What is the bandgap of LaRhSi₃? It has none, as it is a metal. RhTe₂ is a metal (E_g = 0 eV). Ge₃Rh₅ is a metallic conductor, and has no bandgap. ZrRhSi is a metal (E_g = 0 eV). YRh₃B is a metallic conductor, and has no bandgap. The bandgap of MoRh₂ is 0 eV, as it is metallic.